The band gap is 4.3 eV in lead selenate, against 2.53 eV in TlPb2Br3I2.

With a band gap of approximately 3.15 eV, Pb2Nb2Se4O15 is a wide-gap material.

CuPbAsS3's band gap is 1.33 eV.

RbPb2Cl5 is known to have a band gap of approximately 4.83 eV.

RbPb2Cl2Br3 is characterized by a band gap of 3.62 eV.

How wide is the band gap in Pb0.9Cd0.1I2? It's 2.4 eV.

For Pb4SeBr6, the band gap is 1.6 eV.

Lead hexaferrite has a band gap of about 2.3 eV.

The conduction band of dicalcium plumbide lies 0.46 eV above its valence band.